| Material | Band gap (eV) |
|---|---|
| BaGa2SnSe6 | 1.95 |
| Ba2SnS5 | 2.38 |
| barium digermanide (BaGe2) | 1.0 |
| BaLa2Ti3O10 | 3.33 |
| BaFe1.79Se3 | 0.3 |
| Ba3In2O6 | 2.8 |
| BaFMgBi | 0.9 |
| barium selenide (BaSe) | 3.7 |
| BaCd2P2 | 1.46 |
| BaCuSeF | 3.0 |